Some typical values of the band gap are 4.6 eV for Sr2SnO4 and 4.93 eV for GdNbO4.